Some typical values of the band gap are 3.8 eV for tellurium dioxide, 6.6 eV for yttrium gallium garnet, 2.17 eV for LaBiFe2O6, 0.2 eV for V5O9, 3.12 eV for Sr0.97La0.03TiO3 and 4.0 eV for tantala.